Ba3Sc0.5In1.5O5Cu2S2 has a 2.09 eV bandgap.

The valence and conduction bands of Ga1.04In0.96P2 are separated by 1.9 eV.

With a bandgap of about 1.45 eV, HgIn2Se4 is a semiconductor.

For Nd4InSbS9, Eg = 2.12 eV.

For NaIn5S8, the bandgap is approximately 2.4 eV.

ZnIn2Se4 has a bandgap of around 1.82 eV.